Ce2Zn17 is metallic, so its forbidden gap is 0 eV.

It takes 0.08 eV to lift an electron across the forbidden gap of Ce3Pt3Sb4.

Another example is CaCe2S4, with a forbidden gap of approximately 2.15 eV.

Ce2S3 is a semiconductor with a forbidden gap of 2.0 eV.

For CeNiGe2, the forbidden gap is zero.

Ce3Sb4Au3 exhibits a forbidden gap of around 0.07 eV.

CeOs4P12 is a narrow-gap material with a forbidden gap of about 0.3 eV.

For Ce4Sb3, the forbidden gap is zero.

CePt has no forbidden gap: it is a metal.

What is the forbidden gap of Ce3Sn? It has none, as it is a metal.